Table 5. Band gap of some solids
Material	E_g (eV)
CeC₂	0
CeZn₃P₃	0.37
Ce₂S₃	2.0
Cs2NaY0.997Ce0.003Br6	6.16